$E_g$(bismuth cobaltate (BiCoO3)) = 1.7 eV. The conduction band of disilver dimolybdate (Ag2Mo2O7) lies 2.63 eV above its valence band.